Measured properties

Experiment gives Sb2I2F11 (C2) a unit cell of a = 13.283 Å, b = 8.314 Å, c = 5.571 Å.
Experiments find that KC4O5N3H4 (P21/c, 298 K) has a unit cell of 11.17 Å³ per atom.
Experiments find that Pb0.05Sn0.95S0.81 (Pnma, film) has a unit cell of a = 11.232 Å, b = 4.015 Å, c = 4.287 Å.
Experiment gives Eu2Ga3Ir (P63/mmc, 293 K) a unit cell of a = 5.678 Å, c = 8.691 Å, 20.23 Å³ per atom.